ZrNiSn is a narrow-gap material. Its band gap is 0.46 eV.

CaNi₃ is a metal, with no band gap.

EuNiGe₃ is a metal ($E_g$ = 0 eV).

NiPtSi is a metallic conductor, and has no band gap.

The band gap of NbNi₂Sn is 0 eV, as it is metallic.

With a band gap of approximately 9.0 eV, NiF₂ is an insulator.